The gap of In0.91Ga0.09As (0.47 eV) is narrower than that of Rb3Ta2AsS11 (2.21 eV).

ScAs has no gap: it is a metal.

With a gap of 2.87 eV, La5As2S9Cl3 is a semiconductor.

It takes 2.2 eV to lift an electron across the gap of K3Sm(AsS4)2.

Th3As4 is a narrow-gap material. Its gap is about 0.43 eV.